Some typical values of the band gap are 4.3 eV for Eu₂O₃, 3.89 eV for Li0.062Ni0.938O, 1.8 eV for SrNbO₂N, 3.3 eV for CdLa₂O₂Se₂, 3.57 eV for Na₆Si₃S₈O and 2.65 eV for Zn0.51Ga0.49N0.49O0.51.